Table 6. Band gap of some solids
Material	Eg (eV)
ThSO	2.22
Li₂TiTeO₆	3.67
Y0.667Cu3Ti4O12	1.8
RbTiPO₅	3.35
LiCu₃TiS₄	2.23
Ba₂ZrTiO₆	3.3
TiSnO₃	1.82
TiOF₂	2.97
Rb1.54Cu0.77Ti7.23O16	2.35
Sm₂Ti₂O₇	3.5